Na0.2K0.8AsSe2 is a semiconductor with a band gap of about 2.07 eV.

Consider In0.91Ga0.09As, which has a band gap of 0.47 eV.

UAsS is a metal (Eg = 0 eV).

The valence and conduction bands of KTiAsO5 are separated by 3.29 eV.